Laboratory data

PbZn0.283Nb0.567Ti0.15O3 (P4mm, tetragonal perovskite) | measured | unit cell a = 4.016 Å, c = 4.103 Å
SrNa2SiS4 (R3c, 296 K) | measured | unit cell a = 23.486 Å
CeClO (P4/nmm) | measured | unit cell a = 4.079 Å, c = 6.835 Å
Sr2Cu2NiS2O2 (I4/mmm) | measured | unit cell a = 3.925 Å, c = 18.12 Å, 15.51 Å³ per atom
AgBiSCl2 (Cmcm) | measured | unit cell a = 3.971 Å, b = 13.712 Å, c = 8.824 Å, 24.02 Å³ per atom
CoC5ON9H3 (Aea2, 293 K) | measured | unit cell a = 11.086 Å, b = 22.454 Å, c = 7.226 Å, 11.83 Å³ per atom
Lu2Ge2O7 (P41212) | measured | unit cell a = 6.728 Å, c = 12.219 Å, 12.57 Å³ per atom
KVOF3 (Pnma, 173 K) | measured | unit cell a = 7.176 Å, b = 7.54 Å, c = 13.106 Å
LaPt2 (Fd-3m) | measured | unit cell a = 7.755 Å, 19.43 Å³ per atom
AlCr2B2 (Cmmm, powder) | measured | unit cell a = 2.939 Å, b = 11.06 Å, c = 2.971 Å
MnPH6NO5 (Pmn21, 2 K) | measured | unit cell a = 5.717 Å, b = 8.831 Å, c = 4.877 Å, 8.80 Å³ per atom
LuMn6Ge6 (P6/mmm) | measured | unit cell a = 5.211 Å, c = 8.134 Å
MnCuP0.5As0.5 (Pnma) | measured | unit cell a = 6.466 Å, b = 3.797 Å, c = 7.194 Å
VCu3S4 (P-43m) | measured | unit cell a = 5.391 Å
C8H9ClO3S (P-1, 293 K) | measured | unit cell 10.36 Å³ per atom
C7H7ClO4 (P-1, 120 K) | measured | unit cell 10.36 Å³ per atom